KY(WO4)2 possesses a band gap of 4.3 eV.

The accepted value for the band gap of K2Zn3Se4 is about 3.0 eV.